As measured, TiCo2Si (Fm-3m, powder) is found to have a unit cell of a = 5.744 Å.
KTaGe3O9 (P-6c2) was studied experimentally, and its unit cell equals a = 6.972 Å, c = 10.144 Å, 15.25 Å³ per atom.
As measured, NaCrTe2 (P-3m1, powder) is found to have a unit cell of c = 7.449 Å.
MnO (Fm-3m, rocksalt, paramagnetic, 300 K) was studied experimentally, and its unit cell equals a = 4.446 Å.
FeH12C4NCl4 (Pbcm, 250 K) was studied experimentally, and its unit cell equals a = 6.441 Å, b = 13.071 Å, c = 14.001 Å, 13.40 Å³ per atom.
As measured, Co2Ti1.5Sn0.5 (Fm-3m, L21 Heusler (Cu2MnAl type), 300 K) is found to have a unit cell of a = 5.95 Å.
As measured, NbSbRu (F-43m) is found to have a unit cell of a = 6.137 Å.
As measured, B2Os (Pmmn) is found to have a unit cell of a = 2.872 Å, b = 4.684 Å, c = 4.076 Å, 9.14 Å³ per atom.
As measured, BaBiO3 (R-3) is found to have a unit cell of a = 6.173 Å, c = 15.015 Å, 16.52 Å³ per atom.
As measured, TiAl2 (Cmmm) is found to have a unit cell of c = 4.032 Å.
CsCdF3 (Pm-3m, 295 K) was studied experimentally, and its unit cell equals a = 4.465 Å.
V0.8Ti0.2O2 (C2/m) was studied experimentally, and its unit cell equals a = 9.085 Å, b = 5.801 Å, c = 4.546 Å.
As measured, GaNb4S8 (F-43m) is found to have a unit cell of a = 10.02 Å.
ErNiAl (P-62m, polycrystal) was studied experimentally, and its unit cell equals a = 6.97 Å, c = 3.8 Å.
As measured, CeMo16O44 (R-3, 293 K) is found to have a unit cell of a = 10.78 Å, c = 27.586 Å, 15.17 Å³ per atom.
Cs2CuCl4 (Pnma, powder) was studied experimentally, and its unit cell equals a = 9.753 Å, b = 7.609 Å, c = 12.394 Å.
EuGaO3 (Pnma, 295 K) was studied experimentally, and its unit cell equals a = 5.528 Å.
As measured, TlErSe2 (R-3m, powder) is found to have a unit cell of a = 4.107 Å.
As measured, Br (Cmce, 5 K) is found to have a unit cell of a = 6.567 Å, b = 4.468 Å, c = 8.694 Å, 31.89 Å³ per atom.
As measured, Nd3NiGaS7 (P63, powder) is found to have a unit cell of a = 9.809 Å.
IrAs3 (Im-3, powder, unfilled skutterudite) was studied experimentally, and its unit cell equals a = 8.47 Å.
Sr2CoO2Cl2 (I4/mmm, powder) was studied experimentally, and its unit cell equals a = 4.063 Å, c = 15.125 Å.
C5H8O2N4 (Pca21, 100 K) was studied experimentally, and its unit cell equals a = 9.784 Å, b = 11.043 Å, c = 6.598 Å, 9.38 Å³ per atom.
As measured, Bi0.5Sb1.5S3 (Pnma) is found to have a unit cell of a = 11.26 Å, b = 3.87 Å, c = 11.21 Å.